The forbidden gap is 0 eV for ThPt2B2C, 0 eV for FeB, 0 eV for NbRuB, 0.3 eV for YbB6, 1.56 eV for B (β-rhombohedral) and 0 eV for Nb2B5.